Zirconium tungstate (ZrW2O8) is a wide-gap material. Its band gap is approximately 4.0 eV. Ti0.95Sb0.05O2 is known to have a band gap of around 3.1 eV. The conduction band of Sr2WO5 lies 4.0 eV above its valence band. Lithium ruthenate (Li2RuO3) is a narrow-gap material with a band gap of approximately 0.11 eV. Going from Dy4Ti(SeO)4 to strontium plumbate (SrPbO3), the band gap rises from 0.31 eV to 1.76 eV. It takes 4.93 eV to lift an electron across the band gap of gadolinium orthoniobate (GdNbO4). The conduction band of barium bismuth titanate lies 3.3 eV above its valence band. For Sr2Ni0.6Zn0.4TeO6, Eg = 3.8 eV. Bi0.5Na0.5TiO3 has a band gap of 3.3 eV.